The forbidden gap of metallic rhodium is 0 eV, as it is metallic.

For Cr3Rh, the forbidden gap is zero.